SrS is characterized by a band gap of 4.1 eV. BaSrZnWO6 is characterized by a band gap of approximately 3.5 eV. Take the band gap of Li2SrSiS4 to be 3.94 eV. Another example is Sr3SbN, with a band gap of around 1.15 eV.